The valence and conduction bands of Eu₃Ag₂Ge₂Se₈ are separated by 2.0 eV.

The bandgap in Cd₄SiSe₆ amounts to approximately 1.95 eV.

The bandgap of Hf0.3Ti0.7Se2 is about 0.1 eV.

For SnZr0.58Ti0.42Se3, E_g = 0.78 eV.

CsH₃(SeO₃)₂ is a wide-gap material. Its bandgap is about 4.77 eV.

Cu₃PS₃Se possesses a bandgap of 2.06 eV.